Another example is BiI3, with a gap of approximately 1.7 eV. Cs3Sb2I9 is characterized by a gap of 2.04 eV. The conduction band of BiOI lies 1.79 eV above its valence band. How wide is the gap in Pb3.0SBr1.2I2.8? It's 2.26 eV. The valence and conduction bands of Ag5IO6 are separated by approximately 1.4 eV. Consider LaI3, which has a gap of 3.3 eV.